The conduction band of Cs3Bi0.4Sb1.6Br9 lies 2.47 eV above its valence band.

How wide is the band gap in CuSbSe2? It's around 1.1 eV.

Al0.8Ga0.2Sb has a 1.49 eV band gap.

SbSn has no band gap: it is a metal.

Cs3Sb2Cl9 exhibits a band gap of around 3.0 eV.

Pb3Sb8S15 has a band gap of around 1.6 eV.